formula, source, unit cell
Na3Sc2P3O12 (Cc), experimental, 13.0 Å³ per atom
Pt0.903Ru0.097 (Fm-3m), experimental, a = 3.92 Å